## SrFeO3 (Pm-3m, polycrystal, 5 K): Mean 57Fe magnetic hyperfine field at 5 K on the high-moment (Fe3+-like, 52% of Fe) site when half the Fe in SrFeO3 is replaced by Mn and Fe disproportionates; undoped SrFeO3 has one site with 327 kOe
Experimental results
value: 480 kOe